Experimental results

TiC0.40N0.60 (Fm-3m, ceramic, rocksalt (B1), 300 K) | experimental | unit cell a = 4.27 Å
ZnH16C6N2Cl4O (P212121, 291 K) | experimental | unit cell a = 8.448 Å, b = 11.705 Å, c = 12.976 Å, 10.69 Å³ per atom
Fe0.3336Pt0.6664 (Pm-3m) | experimental | unit cell a = 3.853 Å
PdF3 (R-3c) | experimental | unit cell a = 5.009 Å, c = 14.118 Å, 12.78 Å³ per atom